Take the band gap of La3SnGa5O14 to be 4.6 eV. Al2SiO5 is known to have a band gap of 9.4 eV. The band gap is 4.5 eV in NaAl(MoO4)2, against 3.77 eV in BaNb2O6. K0.5Bi0.5TiO3's band gap is around 3.01 eV. Ag5IO6 possesses a band gap of 1.4 eV. AgCrO2 has a 1.68 eV band gap. Consider CaTiO3, which has a band gap of 3.5 eV. Consider MgSn(OH)6, which has a band gap of about 4.09 eV. $E_g$(Sr2WO5) = 4.0 eV.